Bandgap
- Cd₃In₂Te₆: 1.16 eV
- CuIn0.88Ga0.12Se2: 1.02 eV
- CeInCu₂: 0 eV
- AuIn₅Te₈: 0.77 eV
- Cs₂InP₂S₇: 3.24 eV
- CuInS0.8Se1.2: 1.09 eV